Experimental results

- Sr2RuO4 (I4/mmm, polycrystal, 296 K): Local environment of a dilute Cd atom (under 1 ppm) on the Ru site of Sr2RuO4: magnitude of the principal electric-field gradient Vzz at the 111Cd nucleus at 296 K (sign not measured; quadrupole moment taken as 0.83 b): value (measured) 5.2 1e21 V/m2